Measured properties

Q: What magnetic order has been measured for ErZrSb (I4/mmm, incommensurate, with k = (0.158, 0, 0), at 2 K, by neutron diffraction)?
A: antiferromagnetic.

Q: What magnetic order has been measured for Cu2Ge2Tb (I4/mmm, of the Tb moments, k = (1/2, 0, 1/2), by neutron diffraction, on a powder, at low temperature, for Tb)?
A: antiferromagnetic.

Task: give the experimental result for Ce2Fe17N3 (R-3m, of the Fe moments, at 10 K, by Mössbauer spectroscopy, on a powder, for Fe).
Answer: magnetic order ferromagnetic

Task: give the experimental result for CeCoGe (P4/nmm, of the Ce moments, by magnetisation, resistivity and neutron diffraction, at low temperature, for Ce).
Answer: magnetic order antiferromagnetic

Task: give the experimental result for Nb3CoS6 (P6322, with k = (1/2, 1/2, 0), by neutron diffraction, on a single crystal, at low temperature).
Answer: magnetic order antiferromagnetic

Q: What magnetic order has been measured for TbSiIr (Pnma, by magnetic measurements, on a polycrystal, at low temperature)?
A: antiferromagnetic.

Q: What magnetic order has been measured for Yb2Ni12P7 (P-6, down to about 0.3 K, from the electrical resistivity, on a single crystal)?
A: none.

Task: give the experimental result for EuAl2Si2 (P-3m1, in an A-type pattern, at 2 K, by magnetisation measurements, on a single crystal).
Answer: magnetic order antiferromagnetic

Task: give the experimental result for NdMnGe (P4/nmm, of the Nd moments, with the Mn moments antiferromagnetic among themselves, at 2 K, by neutron diffraction, on a powder, for Nd).
Answer: magnetic order ferromagnetic

Task: give the experimental result for Li2MnSiO4 (Pmn21, from the magnetic susceptibility, on a powder, at low temperature).
Answer: magnetic order antiferromagnetic

Q: What magnetic order has been measured for Cu2P2O7 (C2/c, powder, alpha, monoclinic thortveitite-type)?
A: antiferromagnetic.

Q: What magnetic order has been measured for Mn5PB2 (I4/mcm)?
A: ferromagnetic.

Task: give the experimental result for Ca2Fe2O5 (Pnma, in a G-type pattern).
Answer: magnetic order antiferromagnetic

Task: give the experimental result for HoRh4B4 (P42/nmc, at 1.7 K, by neutron diffraction, on a powder).
Answer: magnetic order ferromagnetic

Task: give the experimental result for CrN (Pnma, orthorhombic antiferromagnetic).
Answer: magnetic order antiferromagnetic

Task: give the experimental result for RbVI3 (P63cm, by neutron scattering, at low temperature).
Answer: magnetic order antiferromagnetic

Q: What magnetic order has been measured for Ni3Al (Pm-3m, cubic Cu3Au type (L1_2))?
A: ferromagnetic.

Task: give the experimental result for BaMn2V2O8 (I41/acd, of the Mn moments, at low temperature, for Mn).
Answer: magnetic order antiferromagnetic

Task: give the experimental result for LaCoSi (P4/nmm, by magnetic susceptibility, on a powder).
Answer: magnetic order none

Task: give the experimental result for NdScSi (I4/mmm, by neutron diffraction, at low temperature).
Answer: magnetic order ferromagnetic

Task: give the experimental result for NdAuAl4Ge2 (R-3m, rhombohedral, triangular Nd layers).
Answer: magnetic order antiferromagnetic

Task: give the experimental result for ErGa (Cmcm, by neutron diffraction, at low temperature).
Answer: magnetic order ferromagnetic

Task: give the experimental result for Cu2HoSi2 (I4/mmm, of the Ho moments, with k = (1/2, 0, 1/2), at 4.2 K, by neutron diffraction, on a powder, for Ho).
Answer: magnetic order antiferromagnetic

Task: give the experimental result for PrCuSi (P63/mmc, by magnetic susceptibility, at low temperature).
Answer: magnetic order antiferromagnetic

Q: What magnetic order has been measured for DyInMg (P-62m, by magnetic susceptibility, at low temperature)?
A: antiferromagnetic.

Task: give the experimental result for Ca2InO6Os (P21/c, by magnetic measurements, at low temperature).
Answer: magnetic order antiferromagnetic

Task: give the experimental result for NdGa (Cmcm, by magnetisation, at low temperature).
Answer: magnetic order ferromagnetic

Q: What magnetic order has been measured for TlCrO3 (Pnma, in a C-type pattern, at 1.5 K, by neutron diffraction, on a polycrystal)?
A: antiferromagnetic.

Q: What magnetic order has been measured for MnSiN2 (Pna21, powder, wurtzite-derived anti-beta-NaFeO2 type, orthorhombic, 1.5 K)?
A: antiferromagnetic.

Q: What magnetic order has been measured for DyGe2Ir (Immm, by magnetometry)?
A: antiferromagnetic.

Task: give the experimental result for Ni2P (P-62m, down to 2 K, by SQUID magnetometry).
Answer: magnetic order none

Task: give the experimental result for Sc3In (P63/mmc).
Answer: magnetic order ferromagnetic